Experimental results

Task: give the experimental result for Cs(MnP)2 (I4/mmm, powder, 10 K).
Answer: unit cell a = 4.07 Å, c = 14.12 Å

Q: What unit cell has been measured for Rb2MnSe2 (Ibam)?
A: a = 7.35 Å, b = 13.71 Å, c = 6.57 Å, 33.1 Å³ per atom.

Q: What unit cell has been measured for ReAgO4 (I41/a, 297 K)?
A: a = 5.37 Å, c = 11.79 Å, 14.2 Å³ per atom.

Q: What unit cell has been measured for Bi (R-3m, powder)?
A: a = 4.55 Å.

Q: What unit cell has been measured for LiMn2O4 (Fd-3m)?
A: a = 8.24 Å, 10.0 Å³ per atom.

Q: What unit cell has been measured for FeNbF6 (R-3, powder)?
A: a = 5.42 Å.

Task: give the experimental result for Y3Co (Pnma, 180 K).
Answer: unit cell a = 7.02 Å, b = 9.43 Å, c = 6.36 Å

Task: give the experimental result for La3GaI3 (I4132, 293 K).
Answer: unit cell a = 12.67 Å, 36.3 Å³ per atom

Task: give the experimental result for K2CO3 (P21/c).
Answer: unit cell 15.7 Å³ per atom

Task: give the experimental result for TlBiP2S7 (P21/c, 273 K).
Answer: unit cell 24.1 Å³ per atom

Task: give the experimental result for NaNdF4 (P-6).
Answer: unit cell a = 6.11 Å, c = 3.72 Å

Q: What unit cell has been measured for AuF5 (Pnma)?
A: a = 9.37 Å, b = 15.05 Å, c = 4.84 Å, 14.2 Å³ per atom.